Table 5. Bandgap of some solids
Material	$E_g$ (eV)
SrZn₂P₂	1.7
MgGeP₂	2.0
Ti₂Te₂P	0
TlSbP₂Se₆	1.68